Ba₂ZnS₃
Band gap: 3.18 eV

BaCdGeSe₄
Band gap: 1.77 eV

Ag₂BaSiSe₄
Band gap: 1.83 eV

Ba₃GeTeS₄
Band gap: 2.5 eV

BaCd₂P₂
Band gap: 1.46 eV

BaSbPt
Band gap: 0 eV